When TiO2 (C2/m, powder) is measured, the unit cell is a = 12.179 Å, b = 3.741 Å, c = 6.525 Å. When NiP2H16O10 (C2/c, 293 K) is measured, the unit cell is 9.18 Å³ per atom. When SO2 (Aea2, 143 K) is measured, the unit cell is a = 6.07 Å, b = 5.94 Å, c = 6.14 Å, 18.45 Å³ per atom. When Cu3(PO4)2 (P-1) is measured, the unit cell is a = 4.853 Å, b = 5.285 Å, c = 6.182 Å. When LiMnInF6 (P321) is measured, the unit cell is a = 8.847 Å, c = 4.78 Å. When HfRuSi (P-62m) is measured, the unit cell is a = 6.643 Å, c = 3.646 Å. Researchers measured C25H24N4 (P-1, 293 K) and found that its unit cell is 10.26 Å³ per atom. When Rb2MnF4 (I4/mmm) is measured, the unit cell is a = 4.2 Å. Researchers measured EuPb (P4/mmm) and found that its unit cell is a = 3.695 Å, c = 4.586 Å, 31.31 Å³ per atom. When SrV3O7 (Pmmn, 100 K) is measured, the unit cell is a = 5.292 Å, b = 10.55 Å, c = 5.272 Å, 13.38 Å³ per atom. When PrRu4Sb12 (Im-3) is measured, the unit cell is a = 9.27 Å. When NaCaBe2B2O6F (Cc, 293 K) is measured, the unit cell is 10.10 Å³ per atom. Researchers measured C19H18O (C2, 296 K) and found that its unit cell is 9.56 Å³ per atom. Researchers measured BaZnCl4 (Pbcn) and found that its unit cell is a = 6.49 Å, b = 15.374 Å, c = 6.824 Å, 28.37 Å³ per atom. When V4O7 (P-1) is measured, the unit cell is b = 6.778 Å. Researchers measured C8H9N3O3 (P21, 173 K) and found that its unit cell is 9.60 Å³ per atom. Researchers measured Ag1.99Cu0.01Zn0.88Fe0.12SnS4 (I-4) and found that its unit cell is a = 5.786 Å, c = 10.829 Å. When Co2MnSn0.75Sb0.25 (Fm-3m) is measured, the unit cell is a = 5.995 Å. When YMgTl (P-62m) is measured, the unit cell is a = 7.505 Å, c = 4.598 Å. When La2Ni3Si2 (P21/c, own structure type, monoclinic, P21/c setting, 300 K) is measured, the unit cell is a = 6.879 Å, b = 6.217 Å, c = 12.214 Å. Researchers measured Na2CrO4 (Cmcm) and found that its unit cell is a = 5.91 Å, b = 9.23 Å, c = 7.2 Å, 14.03 Å³ per atom. When CsNa2H4Cl3O2 (C2/c) is measured, the unit cell is 17.72 Å³ per atom. Researchers measured Fe0.9Ni2.1(PO4)2 (P21/c, 295 K) and found that its unit cell is a = 5.908 Å, c = 10.22 Å. Researchers measured RbBeF3 (P212121) and found that its unit cell is b = 5.74 Å. When CeNiGe3 (Cmmm, powder, SmNiGe3-type orthorhombic) is measured, the unit cell is a = 4.138 Å, b = 21.807 Å, c = 4.167 Å. Researchers measured BaHCl (P4/nmm, powder) and found that its unit cell is c = 7.238 Å. Researchers measured Nb0.34Ta0.66 (Im-3m) and found that its unit cell is a = 3.308 Å. When Rb4Hf3S14 (C2/c, 153 K) is measured, the unit cell is a = 21.643 Å, b = 8.185 Å, c = 13.331 Å. When GdH6C6SNO8 (P21/c, 293 K) is measured, the unit cell is 10.48 Å³ per atom. Researchers measured Ba (Im-3m, 300 K) and found that its unit cell is a = 5.025 Å, 63.44 Å³ per atom. When Cr0.5Mn0.5S (Fm-3m) is measured, the unit cell is a = 5.165 Å. Researchers measured C5H5O2S (P-1, 296 K) and found that its unit cell is 10.29 Å³ per atom.